Nb3Ir is a metal (E_g = 0 eV).

La3Ir3O11's forbidden gap is about 0.06 eV.

The forbidden gap in Sr2CeIrO6 amounts to about 0.3 eV.

Iridium ditelluride is a metal (E_g = 0 eV).

Ge7Ir3 is a metal (E_g = 0 eV).

Yttrium iridate (Y2Ir2O7)'s forbidden gap is about 0.4 eV.

For Ir2Sc, the forbidden gap is zero.

Calcium iridate (CaIrO3) is a narrow-gap material whose forbidden gap is around 0.34 eV.

What is the forbidden gap of Bi2Ir? It has none, as it is a metal.

Ba8Al2IrO14 has a 0.7 eV forbidden gap.